Another example is PbBi0.4Sb1.6Te4, with a bandgap of about 0.16 eV. Li2PbSiS4 is a semiconductor whose bandgap is approximately 2.51 eV.